TaTe2 is a metallic conductor, and has no gap.

With a gap of around 3.9 eV, Li2SrTa2O7 is a wide-gap material.

The conduction band of Cu3TaSe4 lies about 2.35 eV above its valence band.

For Sr2Ni0.4Zn0.6TeO6, Eg = 3.86 eV.

The gap in KSrCO3F amounts to 6.36 eV.

SrC6 is a metal, with no gap.

Another example is Sr0.95Ti0.95Cu0.05O3, with a gap of about 3.27 eV.

For SrHgSnS4, Eg = 2.72 eV.

The accepted value for the gap of Sr2V2O7 is 2.97 eV.

Sr3AlSb3 is characterized by a gap of 0.7 eV.